Sr5Nb4O15 has a wider bandgap (4.04 eV) than Sr0.97La0.03TiO3 (3.12 eV).

The bandgap is 5.96 eV in Sr3MgSi2O8, against 3.2 eV in Sr3Ti2O7.

SrBi2O6 is a semiconductor with a bandgap of 1.93 eV.

SrCrO4 has a 2.44 eV bandgap.

For SrSnP, the bandgap is zero.

How wide is the bandgap in Sr3SbN? It's 1.15 eV.

SrLaCuS3 has a bandgap of about 1.86 eV.

SrOs4Sb12 is metallic, so its bandgap is 0 eV.